SrZnSnSe4 is known to have a band gap of 2.14 eV.

Sr2Nb2O7's band gap is approximately 3.9 eV.

SrNb2V2O11's band gap is 2.01 eV.

The band gap of SrAlSi is 0 eV, as it is metallic.